The band gap in InN amounts to approximately 0.7 eV.

Li₂In₂SiS₆ exhibits a band gap of 3.61 eV.

$E_g$(CuInTe₂) = 0.95 eV.

Bi₂InTaO₇ exhibits a band gap of around 2.81 eV.

Another example is Ga0.6In0.4As, with a band gap of 0.9 eV.

CeIn₃ is metallic, so its band gap is 0 eV.

It takes about 3.0 eV to lift an electron across the band gap of Cs₂In₂Cl₆.

How wide is the band gap in HgIn₂Te₄? It's 0.86 eV.

How wide is the band gap in Ba₄In₈Sb₁₆? It's about 0.1 eV.

Ba₃In₂O₆ has a 2.8 eV band gap.